| Crystal | E_g (eV) |
|---|---|
| CsVO₃ | 3.1 |
| BiOBr0.625I0.375 | 1.84 |